Some typical values of the gap are 1.44 eV for Ba3In2O5Cu2S0.5Se1.5, 0.72 eV for Ga0.5In0.5As, 1.9 eV for GaInP₂, 0.64 eV for In₆S₇, 1.22 eV for CuIn2Se3.5 and 3.23 eV for Rb₂InP₂S₇.